{"formula": "CrAg(PS3)2 (P2/c, 300 K)", "source": "lab-measured", "highest zone-centre phonon [cm⁻¹]": 654}
{"formula": "Sm2CuO4 (I4/mmm, 300 K)", "source": "lab-measured", "highest zone-centre phonon [cm⁻¹]": 534}
{"formula": "Cs3NbO8 (I-42m, powder)", "source": "lab-measured", "highest zone-centre phonon [cm⁻¹]": 835}
{"formula": "Y2O3 (Ia-3, powder)", "source": "lab-measured", "highest zone-centre phonon [cm⁻¹]": 592}
{"formula": "I2O5 (P21/c)", "source": "lab-measured", "highest zone-centre phonon [cm⁻¹]": 834}
{"formula": "LiCoO2 (R-3m, film, layered alpha-NaFeO2 type (hex-I))", "source": "lab-measured", "highest zone-centre phonon [cm⁻¹]": 593}
{"formula": "Cs3Bi2Br9 (P-3m1, powder, trigonal (I), 300 K)", "source": "lab-measured", "highest zone-centre phonon [cm⁻¹]": 192}
{"formula": "CaBPO5 (P3121, powder)", "source": "lab-measured", "highest zone-centre phonon [cm⁻¹]": 1230}
{"formula": "FePS3 (C2/m, 295 K)", "source": "lab-measured", "highest zone-centre phonon [cm⁻¹]": 579}
{"formula": "Sr2NaIO6 (P21/c, powder)", "source": "lab-measured", "highest zone-centre phonon [cm⁻¹]": 725}
{"formula": "Al2CdS4 (I-4)", "source": "lab-measured", "highest zone-centre phonon [cm⁻¹]": 447}
{"formula": "Ag2Mo2O7 (P-1, powder)", "source": "lab-measured", "highest zone-centre phonon [cm⁻¹]": 913}
{"formula": "K3VO8 (I-42m, powder)", "source": "lab-measured", "highest zone-centre phonon [cm⁻¹]": 888}
{"formula": "MnFe2O4 (Fd-3m, nanostructure, 6 nm)", "source": "lab-measured", "highest zone-centre phonon [cm⁻¹]": 609}
{"formula": "YbVO4 (I41/a)", "source": "lab-measured", "highest zone-centre phonon [cm⁻¹]": 823}
{"formula": "Ba3Co(CN)3 (P63/m)", "source": "lab-measured", "highest zone-centre phonon [cm⁻¹]": 1700}
{"formula": "BN (P63/mmc, powder, hexagonal layered (h-BN))", "source": "lab-measured", "highest zone-centre phonon [cm⁻¹]": 1360}
{"formula": "C4BrClN2S2 (Pnma, 5-layer polytype)", "source": "lab-measured", "highest zone-centre phonon [cm⁻¹]": 2190}
{"formula": "CrGeTe3 (R-3)", "source": "lab-measured", "highest zone-centre phonon [cm⁻¹]": 298}
{"formula": "Bi2Se3 (R-3m, rhombohedral tetradymite, 10 K)", "source": "lab-measured", "highest zone-centre phonon [cm⁻¹]": 178}
{"formula": "YPO4 (I41/amd, 295 K)", "source": "lab-measured", "highest zone-centre phonon [cm⁻¹]": 1060}
{"formula": "ZnIn2Te4 (I-4)", "source": "lab-measured", "highest zone-centre phonon [cm⁻¹]": 171}
{"formula": "CsP(HO2)2 (P21, 80 K)", "source": "lab-measured", "highest zone-centre phonon [cm⁻¹]": 2680}
{"formula": "BiVO4 (C2/c, powder, monoclinic scheelite (clinobisvanite))", "source": "lab-measured", "highest zone-centre phonon [cm⁻¹]": 826}
{"formula": "MnPS3 (C2/m, at room temperature, by Raman spectroscopy, on a single crystal)", "source": "lab-measured", "highest zone-centre phonon [cm⁻¹]": 580}
{"formula": "GaAs0.19P0.81 (F-43m)", "source": "lab-measured", "highest zone-centre phonon [cm⁻¹]": 378}
{"formula": "NaSi (C2/c, powder)", "source": "lab-measured", "highest zone-centre phonon [cm⁻¹]": 480}
{"formula": "Sm2MnNiO6 (P21/c, nanostructure)", "source": "lab-measured", "highest zone-centre phonon [cm⁻¹]": 641}
{"formula": "GeTe (R3m, film, rhombohedral alpha-GeTe)", "source": "lab-measured", "highest zone-centre phonon [cm⁻¹]": 120}
{"formula": "SnWO4 (Pnna, powder)", "source": "lab-measured", "highest zone-centre phonon [cm⁻¹]": 778}
{"formula": "BaRuO3 (P63/mmc, 4-layer polytype, film, 300 K)", "source": "lab-measured", "highest zone-centre phonon [cm⁻¹]": 619}
{"formula": "HoPO4 (I41/amd)", "source": "lab-measured", "highest zone-centre phonon [cm⁻¹]": 1060}